BaMn₂As₂
Bandgap: 0.86 eV

Cd3As1.32P0.68
Bandgap: 0.23 eV

GaAs0.25Sb0.75
Bandgap: 0.68 eV

SmZnAsO
Bandgap: 1.9 eV